PrCrO3
Forbidden gap: 3.2 eV

ZnCr2Se4
Forbidden gap: 1.28 eV

CrSbS3
Forbidden gap: 0.9 eV

CrNbO4
Forbidden gap: 2.39 eV

CrSb2
Forbidden gap: 0.16 eV

YCrB4
Forbidden gap: 0.2 eV